formula, source, value [times the volume of a host C atom]
"C (Fd-3m): Effective volume of one single substitutional nitrogen atom in diamond divided by that of the carbon atom it replaces, from the measured lattice dilatation; above 1 means expansion (±0.06; measured at about 88 ppm N)", experimental, 1.41